Another example is Ca5Bi2(NH)2, with a band gap of 0.94 eV.

Bi3SbO7 exhibits a band gap of approximately 2.71 eV.